Band gap
- ScV0.6P0.4O4: 3.2 eV
- Cs₆Sn₂Se₄(PSe₅)₂: 2.09 eV
- CuGe₂P₃: 0.9 eV
- iridium diphosphide: 1.1 eV
- dirhodium phosphide (Rh₂P): 0 eV
- rhodium diphosphide: 1.0 eV